Table 5. Band gap of some solids
Material	Eg (eV)
NaBiMoWO8	3.24
RhMo	0
MoWS4	1.4
Mo3Os	0
Mo6Se8	0
MoGe2	0